Li₆PS₅Cl has a wider bandgap (3.88 eV) than Co(SiP)₃ (1.46 eV).